Measured properties

| compound | value [GPa/K], experimental |
|---|---|
| NaF (Fm-3m, powder, 300 K): Temperature derivative dK/dT of the isothermal bulk modulus of rock-salt NaF, which equals K^2 times the pressure derivative of the volume thermal expansion coefficient (negative: expansion falls under pressure); from a Birch-Murnaghan fit, with K0 = 46 GPa, to volumes measured at high pressure between 300 and 1000 K | -0.02 |
| CaMg(CO3)2 (R-3, powder): Mean thermal pressure coefficient of compressed dolomite (volume thermal expansion coefficient times isothermal bulk modulus; uncertainty 0.0002), averaged over data up to about 7 GPa between 298 and 1073 K. Positive means that pressure rises on heating at constant volume | 0.0032 |
| CaF2 (Fm-3m, powder): Slope dP/dT of the fluorite (Fm-3m) to cotunnite (Pnma) phase boundary of CaF2; negative means the transition pressure falls on heating | -0.008 |